Experimental results

## NiS (R3m): Linear thermal expansion coefficient of unchanged R3m millerite (beta-NiS), the reference for 163e-7 1/K in the NiAs-type (P63/mmc) phase; no axis or temperature range stated
Measured results
value: 145 1e-7 1/K